Table 7. Energy gap of some solids
Material	$E_g$ (eV)
TlErP₂Se₆	2.13
AgInSe₂	1.23
Zn0.9Mn0.1Ga2Se4	2.34
Na₂GeSe₃	2.6
Pb₃Se₂Br₂	1.48
K₂Ag₂SnSe₄	1.8
Hg₂GeSe₄	1.17
Sn2SbS1.5Se0.5I3	1.55
Ba2As1.25Bi0.75Se5	1.37
GaTe0.65Se0.35	1.8